How wide is the band gap in NdZnAsO? It's 1.9 eV. The valence and conduction bands of KYbSiS₄ are separated by around 2.34 eV. With a band gap of 4.9 eV, ytterbium(III) oxide is a wide-gap material. Lu0.5Yb0.5VO4 is a wide-gap material. Its band gap is approximately 3.66 eV. It takes around 3.79 eV to lift an electron across the band gap of ytterbium vanadate. For YbPd, the band gap is zero. YbCu₂Si₂ is metallic, so its band gap is 0 eV. Ytterbium sesquisulfide (Yb₂S₃) is characterized by a band gap of 2.38 eV. For YbNi₂, the band gap is zero. The band gap in NaYbO₂ amounts to 4.5 eV.